For BaLa4Ti4O15, E_g = 3.85 eV.

BaFe4Sb12 has a band gap of 0 eV. It is a metal.

BaLa2Ti3O10 exhibits a band gap of about 3.33 eV.

Another example is BaGe2, with a band gap of 1.0 eV.